The band-gap energy is 1.12 eV for In8S2.82Te12.18 and 0 eV for La₃In.